Measured properties

Eu0.88Ca0.12Fe2As2 (I4/mmm, ThCr2Si2-type parent, for Eu) by measurement -> ordered moment 7 μB